Ta4Pd3Te16 has a gap of 0 eV. It is a metal.

The valence and conduction bands of Nb0.78Ta0.22CuO3 are separated by 1.97 eV.